| compound | unit cell, measured |
|---|---|
| OsB2 (Pmmn, powder, orthorhombic) | a = 4.685 Å, b = 2.873 Å, c = 4.077 Å |
| Mg0.25Zn0.75Al2O4 (Fd-3m) | a = 8.077 Å |
| NiFe2O4 (Fd-3m, inverse spinel) | a = 8.337 Å |
| DyFe4Si2 (P42/mnm) | c = 3.78 Å |
| K2SbF5 (P21/c) | 17.11 Å³ per atom |
| C11H6S (P1, 93 K) | 10.47 Å³ per atom |
| Fe3O4 (Fd-3m, 298 K) | a = 8.405 Å, 10.60 Å³ per atom |
| Ti0.985Ga0.015O2 (I41/amd, film) | a = 3.785 Å, c = 9.51 Å |